ScV0.2P0.8O4 has an energy gap of 4.18 eV. For Tl3VS4, the energy gap is approximately 1.8 eV. Take the energy gap of ZnV2O6 to be around 2.09 eV. Pb2V3Se5O18 possesses an energy gap of approximately 3.14 eV. For Sr2V2Se3O13, E_g = 2.96 eV. For YbV2BiO8, the energy gap is around 2.6 eV. Another example is VI3, with an energy gap of around 0.7 eV. The conduction band of Ti0.9375V0.0625O2 lies about 2.91 eV above its valence band. RbCu2VS4 has a 1.45 eV energy gap. V3Pt is a metallic conductor, and has no energy gap.